Forbidden gap
- Tl3Bi3(PS4)4: 1.88 eV
- AuTl2: 0 eV
- TlFeTe2: 0.42 eV
- Tl4GeSe4: 1.6 eV